Measured properties

Sr2MgSi2O7 (P-421m) | lab-measured | Eu2+ Stokes shift 0.19 eV